La₃Tl is metallic, so its gap is 0 eV. La₅As₂S₉Cl₃ has a gap of approximately 2.87 eV. LaPt₅ is a metal (E_g = 0 eV). How wide is the gap in La₂O₂SO₄? It's 5.3 eV.